Table 8. Band-gap energy of some solids
Material	$E_g$ (eV)
lithium metavanadate	3.1
praseodymium vanadate (PrVO4)	3.06
Bi2InNbO7	2.7
Nb5OPt3	0
SiHO0.14	2.47
SrTi(PO4)2	3.6